Bandgap
- MgSnN2: 2.3 eV
- V3Sn: 0 eV
- Ti(SnO2)2: 1.5 eV
- Ag2SnSe3: 0.81 eV